| Material | Bandgap (eV) |
|---|---|
| TmV2BiO8 | 2.61 |
| tetravanadium heptoxide (V4O7) | 0.15 |
| vanadium (V) | 0 |
| dysprosium vanadate (DyVO4) | 3.72 |
| Pb5(VO4)3Cl | 2.99 |
| ScV0.3P0.7O4 | 3.94 |